Band gap
- Li₂CdGeS₄: 3.15 eV
- Tl₂In₂SeS₃: 2.19 eV
- LaSF: 2.8 eV
- CuPb₁₃Sb₇S₂₄: 1.44 eV
- SnS1.2Se0.8: 1.71 eV
- Nb₃S₄: 0 eV
- Dy₄GaSbS₉: 2.58 eV
- Cu3NbS3.4Se0.6: 2.44 eV
- Nd₂S₃: 2.65 eV
- KEuSiS₄: 1.72 eV